How wide is the bandgap in KTiAsO5? It's around 3.29 eV.

Consider K2CdSnS4, which has a bandgap of 2.2 eV.

The bandgap of KBi3S5 (1.26 eV) is narrower than that of KCdCO3F (5.11 eV).

KTaN2 has a 2.5 eV bandgap.

The valence and conduction bands of KEuPSe4 are separated by 1.88 eV.

The bandgap of K7NbAs4 (1.8 eV) is narrower than that of KGd(WO4)2 (4.3 eV).

Eg(K2Zn3S4) = 3.7 eV.

K2BaSnS4 is known to have a bandgap of about 3.09 eV.